Li3TaO4 possesses a band gap of 4.65 eV.

Te2V2O9 is characterized by a band gap of about 2.0 eV.

How wide is the band gap in Gd2CuO4? It's 1.41 eV.

Ti4O7's band gap is around 0.25 eV.

For RbIO3, $E_g$ = 4.0 eV.

The accepted value for the band gap of KZn2BO3Cl2 is approximately 6.39 eV.